Table 1. Bandgap of some solids
Material	E_g (eV)
Zn0.07Cd0.93S	2.5
CuLa3GeS7	2.57